Measured properties

By experiment, one obtains for MnN (I4/mmm, powder) a unit cell of c = 4.189 Å.

Measurements on Gd2CoSi2 (C2/m) yield a unit cell of 19.35 Å³ per atom.

Measurements on Sm0.6Gd2.4S4 (I-43d, 295 K) yield a unit cell of a = 8.473 Å.

Measurements on NaCa4Si8H16O28F (Pnnm) yield a unit cell of a = 8.875 Å, b = 8.881 Å, c = 15.79 Å, 10.73 Å³ per atom.

By experiment, one obtains for LiNbIn0.027O3 (R3c) a unit cell of a = 5.159 Å, c = 13.873 Å.

Measurements on YbNi3Al9.23 (R32) yield a unit cell of a = 7.244 Å, c = 27.251 Å.

Measurements on Li3BN2 (I41/amd, powder) yield a unit cell of a = 6.6 Å, c = 10.35 Å.

Measurements on PrAuSb (P63/mmc, powder, YPtAs-type hexagonal) yield a unit cell of a = 4.593 Å, c = 16.532 Å.

By experiment, one obtains for C11H9N2O (P-1, 100 K) a unit cell of 9.65 Å³ per atom.

By experiment, one obtains for Ti3NiS6 (R-3) a unit cell of a = 5.88 Å, c = 16.98 Å, 16.95 Å³ per atom.

Measurements on PbSeO4 (Pnma) yield a unit cell of a = 8.592 Å, b = 5.63 Å, c = 7.129 Å, 14.37 Å³ per atom.

By experiment, one obtains for SrRu0.4Mn0.6O3 (I4/mcm, 290 K) a unit cell of a = 5.447 Å, c = 7.869 Å.

By experiment, one obtains for CrH12C3N2O4 (P21/c, 150 K) a unit cell of 8.22 Å³ per atom.

By experiment, one obtains for PH14AuC6Se2I2O2 (P-1, 296 K) a unit cell of 14.79 Å³ per atom.

By experiment, one obtains for Sr1.2Ba0.8CoO2Cu2S2 (I4/mmm, 298 K) a unit cell of a = 4.025 Å, c = 18.168 Å.

Measurements on Mg32Si17O64 (P1) yield a unit cell of 10.29 Å³ per atom.

Measurements on SmCrS3 (Pnma) yield a unit cell of a = 7.64 Å, b = 3.74 Å, c = 12.97 Å.

Measurements on Na3ScF6 (P21/c) yield a unit cell of b = 5.802 Å.

Measurements on GdNi (Cmcm, 295 K) yield a unit cell of a = 3.778 Å, b = 10.334 Å, c = 4.238 Å.

Measurements on C8H6AgN4 (P-1, 295 K) yield a unit cell of 12.02 Å³ per atom.

Measurements on K2Hg3(GeS4)2 (C2, 293 K) yield a unit cell of a = 9.595 Å, b = 8.361 Å, c = 9.664 Å.

By experiment, one obtains for EuGePt (P213) a unit cell of a = 6.546 Å, 23.38 Å³ per atom.

By experiment, one obtains for C28H22O2S4 (P21/c, 293 K) a unit cell of a = 10.771 Å, b = 5.514 Å, c = 20.877 Å.

By experiment, one obtains for SbO2 (Fd-3m) a unit cell of a = 10.22 Å, 11.12 Å³ per atom.

By experiment, one obtains for MgRh (Pm-3m, powder) a unit cell of a = 3.099 Å.

Measurements on Ce2Ni21B6 (Fm-3m) yield a unit cell of a = 10.678 Å, 10.50 Å³ per atom.

By experiment, one obtains for CsGd2Ag3Se5 (Cmcm) a unit cell of a = 4.294 Å, b = 15.424 Å, c = 17.501 Å, 26.35 Å³ per atom.

By experiment, one obtains for HoTe2ClO5 (P-1) a unit cell of 16.47 Å³ per atom.

By experiment, one obtains for Fe21.3Co24.8Ni32.2Ti21.6 (Fm-3m, fcc solid solution, 300 K) a unit cell of a = 3.618 Å.

By experiment, one obtains for Ge0.957Sn0.043 (Fd-3m, 35 nm, 295 K) a unit cell of a = 5.69 Å.

By experiment, one obtains for CuHgSCl (Pbam) a unit cell of a = 9.844 Å, b = 17.752 Å, c = 4.095 Å, 22.36 Å³ per atom.

By experiment, one obtains for NdP5O14 (P21/c, 310 K) a unit cell of 12.84 Å³ per atom.